The valence and conduction bands of Ge30P16Te8 are separated by approximately 0.62 eV.

The accepted value for the bandgap of SnSe0.7Te0.3 is approximately 0.64 eV.

The accepted value for the bandgap of Pb0.85Sn0.15Te is 0.11 eV.

Going from TeI (α) to Sr2Ni0.2Zn0.8TeO6, the bandgap rises from 1.32 eV to 4.05 eV.

Sr2Ni0.6Zn0.4TeO6 is characterized by a bandgap of 3.8 eV.